What is the forbidden gap of CrPS4 (C2)? It is approximately 2.0 eV. Take the forbidden gap of La0.92Bi1.08S3 to be approximately 0.98 eV.